Band gap
- NaSnP: 0.95 eV
- CeZn3P3: 0.37 eV
- Rb6(PS5)(P2S10): 2.3 eV
- LiNiPO4: 5.1 eV